For NaZrCuS3, $E_g$ = 1.4 eV. NiZr2 has no band gap: it is a metal. For ZrB, the band gap is zero. Zr5Pt3 is a metallic conductor, and has no band gap. The valence and conduction bands of BaZr0.8Sn0.2O3 are separated by 4.5 eV. The conduction band of BaZr0.9999Bi0.0001O3 lies approximately 4.9 eV above its valence band. Zr3Pb is a metal ($E_g$ = 0 eV). The valence and conduction bands of Zr0.2Ti0.8S3 are separated by 1.19 eV. OsZr has no band gap: it is a metal. The band gap of ZrSiO4 is 6.5 eV.